The valence and conduction bands of Ba2FeBiS5 are separated by approximately 1.28 eV.

What is the bandgap of KSrPS4? It is 3.92 eV.

It takes 1.94 eV to lift an electron across the bandgap of BaHf0.54Zr0.46S3.

Take the bandgap of NaSn0.5Fe0.5S2 to be 1.5 eV.